Bandgap
- Ba₂SnS₃F₂: 3.21 eV
- Nb₂SnO₆: 2.3 eV